Experiment gives AsSe (P21/c) a unit cell of 26.63 Å³ per atom.
Experiments find that Bi2WO6 (Pca21, powder, 298 K) has a unit cell of a = 5.441 Å, b = 16.44 Å, c = 5.47 Å.
Experiments find that Ti1.044Al1.95Si0.006 (I41/amd) has a unit cell of a = 3.985 Å, c = 24.373 Å.
Experiments find that Ba2YTaO6 (Fm-3m, powder) has a unit cell of a = 8.423 Å.
Experiment gives KIO3 (P1) a unit cell of 17.78 Å³ per atom.
Experiments find that CsCa0.98Tm0.02Cl2.25Br0.75 (Pm-3m) has a unit cell of a = 5.48 Å.
Experiment gives LaTiO3 (Pnma, powder, 293 K) a unit cell of a = 5.616 Å.
Experiment gives Sr8CaCu4Re3O24 (Pm-3m) a unit cell of a = 7.971 Å, 12.66 Å³ per atom.
Experiment gives VH4O2F3 (P21/c, 100 K) a unit cell of 9.50 Å³ per atom.
Experiment gives K(BH)3 (Fm-3m) a unit cell of a = 8.839 Å.
Experiment gives SmMgTl (P-62m) a unit cell of a = 7.603 Å, c = 4.659 Å.
Experiment gives Al2Si2H4O9 (P1, powder, 1.5 K) a unit cell of a = 5.154 Å.
Experiment gives LaAlH6 (R-3m, powder) a unit cell of a = 6.514 Å, c = 6.327 Å.
Experiments find that FeHO2 (Cmc21) has a unit cell of a = 3.08 Å, b = 12.5 Å, c = 3.87 Å, 9.31 Å³ per atom.
Experiment gives Ho2InGe2 (P4/mbm, 120 K) a unit cell of a = 7.246 Å, c = 4.154 Å, 21.81 Å³ per atom.
Experiment gives Ca4In3Au10 (Cmce, 273 K) a unit cell of a = 13.729 Å, b = 10.05 Å, c = 10.16 Å, 20.62 Å³ per atom.
Experiments find that NbSnRh (F-43m) has a unit cell of a = 6.132 Å, 19.21 Å³ per atom.
Experiments find that H8C4N2O (P21/c, 298 K) has a unit cell of 8.39 Å³ per atom.
Experiments find that BaO2 (I4/mmm) has a unit cell of a = 3.78 Å, c = 6.77 Å, 16.12 Å³ per atom.
Experiment gives Li3AlH6 (R-3) a unit cell of a = 8.071 Å, c = 9.513 Å, 8.94 Å³ per atom.
Experiments find that UH8O8 (C2/c) has a unit cell of 9.79 Å³ per atom.
Experiments find that GdNbO4 (C2/c) has a unit cell of b = 11.09 Å.
Experiments find that KZnP2H5O9 (P-1, 298 K) has a unit cell of 11.41 Å³ per atom.
Experiments find that K2ErN5O15 (P21/c) has a unit cell of 14.36 Å³ per atom.
Experiment gives SmMg2Bi2 (P-3m1, 200 K) a unit cell of a = 4.774 Å, c = 7.849 Å.
Experiment gives Bi2Te2Se (R-3m) a unit cell of a = 4.301 Å, c = 29.934 Å.
Experiments find that YbFe4Ge2 (P42/mnm) has a unit cell of a = 7.228 Å, c = 3.876 Å, 14.47 Å³ per atom.
Experiments find that Li4GeO4 (Cmcm, polycrystal) has a unit cell of a = 7.772 Å.
Experiment gives Ba0.7Sr0.3TiO3 (P4mm) a unit cell of a = 3.963 Å, c = 3.973 Å.
Experiments find that Ca2SiO4 (Pnma) has a unit cell of a = 11.211 Å, b = 6.753 Å, c = 5.074 Å, 13.72 Å³ per atom.
Experiment gives TmVO4 (I41/amd, powder) a unit cell of a = 7.068 Å, c = 6.259 Å.
Experiments find that FeTiNbO6 (P42/mnm) has a unit cell of a = 4.657 Å, c = 3.016 Å.